Li₂GeTeO₆
Bandgap: 4.65 eV

Cu₂CdGeSe₄
Bandgap: 1.2 eV

Co₂GeO₄
Bandgap: 3.16 eV

RbBiGeS₄
Bandgap: 2.23 eV

RuGe
Bandgap: 0.15 eV

Cu2ZnSn0.1Ge0.9S4
Bandgap: 2.2 eV

Ag₈GeTe₆
Bandgap: 0.43 eV

Mo₃Ge
Bandgap: 0 eV

Ge₅Ir₃La₂
Bandgap: 0 eV

Ca₆SiGeO₂
Bandgap: 0.84 eV